LaAgSiS4 (Ama2, 279 K) was studied experimentally, and its unit cell equals c = 6.45 Å.

As measured, Tb2CuGe4O12 (P-1) is found to have a unit cell of 13.3 Å³ per atom.

ZrB2 (P6/mmm) was studied experimentally, and its unit cell equals a = 3.17 Å, c = 3.53 Å.

As measured, Ti2N (P42/mnm) is found to have a unit cell of a = 4.95 Å, c = 3.03 Å.

As measured, PbCl4 (C2/c, 150 K) is found to have a unit cell of 30.4 Å³ per atom.

As measured, LiO3 (Imm2) is found to have a unit cell of a = 3.05 Å, b = 4.93 Å, c = 5.2 Å, 9.8 Å³ per atom.

Ce3HfSb5 (P63/mcm, 295 K) was studied experimentally, and its unit cell equals a = 9.48 Å.

Rb4LiH3S4O16 (P41) was studied experimentally, and its unit cell equals a = 7.63 Å, c = 29.5 Å, 15.3 Å³ per atom.

RhSn (P213, cubic chiral B20 (FeSi type)) was studied experimentally, and its unit cell equals a = 5.13 Å.

CaClF (P4/nmm) was studied experimentally, and its unit cell equals a = 3.89 Å, c = 6.82 Å, 17.2 Å³ per atom.

K4SrU3O12 (Im-3m) was studied experimentally, and its unit cell equals a = 8.66 Å, 16.2 Å³ per atom.

Ca2Al9Pt3 (Cmcm, 293 K) was studied experimentally, and its unit cell equals a = 13.1 Å, b = 7.62 Å, c = 9.48 Å, 16.9 Å³ per atom.

La4Mn2As5 (P-3m1, powder) was studied experimentally, and its unit cell equals a = 4.32 Å, c = 17.76 Å.

Gd3CoNi (C2/m, 296 K) was studied experimentally, and its unit cell equals 23.0 Å³ per atom.

As measured, AsS (P21/c, 293 K) is found to have a unit cell of 25.0 Å³ per atom.

As measured, CsNpAgS3 (Cmcm, 100 K) is found to have a unit cell of a = 4.08 Å, b = 15.14 Å, c = 10.44 Å, 26.9 Å³ per atom.